For Ti3Bi, the band gap is zero. The band gap in Bi2Mo2O9 amounts to around 3.1 eV. How wide is the band gap in BiFeWO6? It's around 2.35 eV. Consider RbBiGeS4, which has a band gap of approximately 2.23 eV. BiPO4 (P21/c) is a wide-gap material with a band gap of about 3.85 eV. For Ba2TbBiO6, the band gap is 0.92 eV. $E_g$(Cs3Bi2Br6.75Cl2.25) = 2.67 eV. Strontium bismuth niobium oxide (SrBi2Nb2O9) is characterized by a band gap of 3.43 eV. How wide is the band gap in caesium sodium bismuth chloride? It's approximately 3.42 eV. Sr3.00N0.97O0.050Bi1.060 is a semiconductor. Its band gap is 0.89 eV.